{"formula": "InP (F-43m, 300 K): Rise of the direct band gap (cathodoluminescence peak) of In(1-x)Al(x)P per unit Al fraction x, linear fit at about 300 K; positive means Al widens the gap, which stays direct for x below 0.44", "source": "experimental", "value [eV per unit Al fraction x]": 2.23}